CsInTe₂
Bandgap: 2.16 eV

Ba₂In₂O₅
Bandgap: 2.94 eV

Li₂In₂GeS₆
Bandgap: 3.45 eV

BaCu₃InS₄
Bandgap: 2.02 eV